Measured properties

| composition | refractive index, measured |
|---|---|
| Mg2GeO4 (Pnma, powder, at 589 nm, middle principal value) | 1.7 |
| Zn0.91Mg0.04Mn0.03Fe0.04Al1.99O4 (Fd-3m, doped, gahnite) | 1.8 |
| Ag3AsS3 (R3c, at 4620 nm, in the basal plane) | 2.7 |
| CdSe0.25S0.75 (P63mc) | 2.3 |
| AlSi2HO6 (P-1, at 589 nm, least principal value) | 1.5 |
| Cd(InS2)2 (Fd-3m) | 2.5 |
| NaOCN (R3m, powder, at 589 nm, along c) | 1.6 |
| CdSe (P63mc, at 1000 nm, in the basal plane) | 2.6 |